Sr2CaWO6 is characterized by a forbidden gap of about 3.6 eV. The conduction band of Al2O3 (sapphire) lies about 9.0 eV above its valence band.